Laboratory data

By experiment, one obtains for RbZn4B3O9 (P2/c) a unit cell of 12.80 Å³ per atom.
Measurements on CrNiAs (P-62m, powder, 298 K) yield a unit cell of a = 6.113 Å, c = 3.659 Å.